For Pb0.91Ge0.09Se, the energy gap is 0.28 eV. Cs₂SnGeBr₆ possesses an energy gap of approximately 1.9 eV.